In the laboratory, NdPdBi (F-43m, powder, 300 K) shows a unit cell of a = 6.726 Å.
According to lab measurements, PrSi2Au2 (I4/mmm) has a unit cell of a = 4.303 Å, c = 10.19 Å, 18.87 Å³ per atom.
According to lab measurements, Ga17Rh10 (P-4c2) has a unit cell of a = 5.813 Å, c = 47.46 Å, 14.85 Å³ per atom.
In the laboratory, EuPtIn2 (Cmcm) shows a unit cell of a = 4.482 Å, b = 10.686 Å, c = 7.841 Å.
In the laboratory, C6H8CuN5O (P-1, 293 K) shows a unit cell of 10.01 Å³ per atom.
According to lab measurements, LiGaSi2O6 (P21/c, 273 K) has a unit cell of 10.08 Å³ per atom.
According to lab measurements, UB12 (Fm-3m) has a unit cell of a = 7.473 Å.
In the laboratory, Li3AlMo2(AsO7)2 (P-1, 298 K) shows a unit cell of a = 5.213 Å, b = 5.426 Å, c = 9.474 Å.
According to lab measurements, Zr0.7Ti0.3Zn2 (Fd-3m) has a unit cell of a = 7.331 Å.
According to lab measurements, C8H16CuN8Ni (P-1) has a unit cell of 10.11 Å³ per atom.
In the laboratory, HoCo2B2C (I4/mmm, 295 K) shows a unit cell of c = 10.545 Å.
In the laboratory, AsS (P21/c, 293 K) shows a unit cell of 25.13 Å³ per atom.
In the laboratory, CoV2O6 (P-1, powder, 295 K) shows a unit cell of a = 7.18 Å, b = 8.899 Å, c = 4.812 Å.
According to lab measurements, Gd2Mo2O7 (Fd-3m, powder, 300 K) has a unit cell of a = 10.348 Å.
According to lab measurements, C2H7N6I (Pna21, 200 K) has a unit cell of a = 8.91 Å, b = 16.506 Å, c = 5.455 Å, 12.54 Å³ per atom.
According to lab measurements, C9H5ClNO2 (P21, 160 K) has a unit cell of 10.53 Å³ per atom.
In the laboratory, C6H11O4N7 (P-1, 293 K) shows a unit cell of 8.83 Å³ per atom.
According to lab measurements, Ca2MnWO6 (P21/c, powder, 295 K) has a unit cell of a = 5.469 Å, b = 5.65 Å.
In the laboratory, K2SbCl3F2 (P212121, 296 K) shows a unit cell of a = 7.632 Å, b = 8.179 Å, c = 12.793 Å, 24.95 Å³ per atom.
According to lab measurements, CeIrPt (Fd-3m) has a unit cell of a = 7.65 Å.
According to lab measurements, Ti4.976Si2.936Al0.088 (P63/mcm) has a unit cell of a = 7.455 Å, c = 5.148 Å.
According to lab measurements, SmNiSi3 (Cmmm) has a unit cell of a = 3.965 Å, b = 21.144 Å, c = 4.007 Å.
In the laboratory, Sr2Ru0.91Ir0.09O4 (I4/mmm, 295 K) shows a unit cell of a = 3.876 Å, c = 12.741 Å.
In the laboratory, KTbS2 (R-3m) shows a unit cell of a = 4.052 Å.